CeAu₂Si₂ is a metal ($E_g$ = 0 eV). The band gap of Zr₅Si₃ is 0 eV, as it is metallic. With a band gap of about 1.46 eV, Co(SiP)₃ is a semiconductor. Take the band gap of CrSi₂ to be approximately 0.35 eV. MgPtSi is metallic, so its band gap is 0 eV. SrSi₂O₂N₂ exhibits a band gap of approximately 5.88 eV. Ir₄Lu₅Si₁₀ is a metallic conductor, and has no band gap. Ba₄SiSb₂Se₁₁ is a semiconductor. Its band gap is 1.43 eV. Take the band gap of Cu₂PbSiS₄ to be about 1.69 eV. The conduction band of Cd₄SiSe₆ lies approximately 1.95 eV above its valence band.